Experimental results

- Ba3Ta2ZnO9 (P-3m1, polycrystal, 98% dense): static permittivity (lab-measured) 30
- SrTiO3 (Pm-3m, ceramic, cubic perovskite): static permittivity (lab-measured) 338
- Sr2ZnTeO6 (C2/m, powder): static permittivity (lab-measured) 14